Forbidden gap
- NaH3(SeO3)2: 4.95 eV
- Cu3NaSn2O6: 2.2 eV